| formula | value [1], lab-measured |
|---|---|
| Bi (R-3m, 300 K): Pressure derivative B0' of the bulk modulus of the bcc phase of Bi (high-pressure Bi-V), at zero pressure, from a Vinet fit to compression data up to 222 GPa at 300 K (B0 = 35.22 GPa) | 6.303 |